Values from experiment

LaGaO3 (Pnma): Sr fraction x on the La site at which La1-xSrxGaO3 crystals change from Pbnm (found for x = 0 to 0.10) to body-centred orthorhombic Ibmm | measured | value 0.12 Sr per La site